Reported measurements

compound	unit cell (experimental)
Cs4Zn3F10 (Cmce, 293 K)	a = 6.21 Å, b = 14.55 Å, c = 13.83 Å, 18.4 Å³ per atom
Ce3WO6Cl3 (P63/m)	a = 9.34 Å, c = 5.39 Å
Au0.62Pd0.382Sn0.998 (P63/mmc)	a = 4.2 Å, c = 5.55 Å
EuFe2As1.24P0.76 (I4/mmm, 300 K)	a = 3.88 Å, c = 11.77 Å
Sr2PbO4 (Pbam)	a = 6.16 Å, b = 10.06 Å, c = 3.5 Å, 15.5 Å³ per atom
RbTmO2 (R-3m)	a = 3.44 Å, c = 19.4 Å, 16.6 Å³ per atom
Cs2NaVCl6 (Fm-3m)	a = 10.35 Å
CeZn0.8Sb2 (P4/nmm)	a = 4.36 Å, c = 10.42 Å
Na2Ho2B2TeO10 (P21/c, 293 K)	12.0 Å³ per atom
GdCuS2 (P21/c)	18.8 Å³ per atom
TiSiRu (Ima2)	a = 7.04 Å, b = 11.19 Å, c = 6.47 Å, 14.2 Å³ per atom
K3NiO2 (P41212, 50 K)	a = 6.03 Å, c = 13.77 Å
BaYSi4N7 (P63mc)	a = 6.02 Å, c = 9.8 Å, 11.8 Å³ per atom
MgH2SO5 (C2/c, 113 K)	9.8 Å³ per atom
HoInAu2 (Fm-3m)	a = 6.87 Å
TbH20C4N8Cl3O6 (Fdd2, 293 K)	a = 9.26 Å, b = 29.43 Å, c = 13.69 Å, 11.1 Å³ per atom
ZrH14C2SO5F4 (P-1, 293 K)	9.9 Å³ per atom
H10PdC6S4O2 (Pbca, 100 K)	a = 7.19 Å, b = 20.75 Å, c = 7.5 Å, 12.2 Å³ per atom
KF (Fm-3m)	a = 5.35 Å
Cs8Ga5H15 (Fd-3, 298 K)	a = 17.32 Å, 23.2 Å³ per atom
Mn1.1Fe0.9P0.5As0.46Ge0.04 (P-62m, hexagonal Fe2P-type, 298 K)	a = 6.2 Å
K2MnSe2 (Ibam)	a = 7.17 Å, b = 13.19 Å, c = 6.44 Å, 30.4 Å³ per atom
FeP4 (C2221)	a = 5 Å, b = 10.21 Å, c = 5.53 Å, 14.1 Å³ per atom
La4Mg5Ge6 (Cmc21, 296 K)	a = 4.5 Å, b = 20.09 Å, c = 16.21 Å, 24.4 Å³ per atom